The band gap of CsDyZnS₃ (3.84 eV) is narrower than that of Ba₂DySbO₆ (4.52 eV).

DyCrO₃ is a wide-gap material whose band gap is 3.28 eV.

Eg(DyNbO₄) = 4.93 eV.

Dy₄Ti(SeO)₄ has a 0.31 eV band gap.

For Cu₇GeSe₅I, the band gap is approximately 1.37 eV.

CuFe₂Ge₂ has no band gap: it is a metal.

For NdCuO₂, Eg = 3.14 eV.

Another example is Gd₂CuO₄, with a band gap of around 1.41 eV.

Cu0.75Ag0.2InTe2 is known to have a band gap of around 0.93 eV.